CsHgSbSe3 is a semiconductor. Its band gap is 1.65 eV.

For CsHgBr3, Eg = 3.0 eV.

Cd0.277Hg0.723Te is a narrow-gap material. Its band gap is approximately 0.2 eV.

The conduction band of Cd4HgTe5 lies 1.05 eV above its valence band.

HgGaInS4 and Cs2Hg3S4 have band gaps of 2.41 and 2.81 eV, respectively.